Ba3Sc2Ag2Se2O5 is a semiconductor with a gap of approximately 2.58 eV.

The gap of Bi4BrI3O4 is 1.78 eV.

Eu2ZnGe2S6O has a 2.35 eV gap.

The gap in beryllia amounts to approximately 10.6 eV.

How wide is the gap in NaAu(IO3)4? It's 2.6 eV.

Silver periodate is a semiconductor. Its gap is 1.69 eV.